The band gap of Eu₂MnGe₂S₆O is 2.34 eV.

Rb₂MnP₂Se₆ possesses a band gap of around 2.41 eV.

The band gap in SrMnGe₂O₆ amounts to approximately 3.39 eV.

The band gap in MnCd₄Te₅ amounts to 1.72 eV.

The band gap in Mg0.457Mn0.543SiN2 amounts to 3.6 eV.

For Mn₄Si₇, the band gap is 0.6 eV.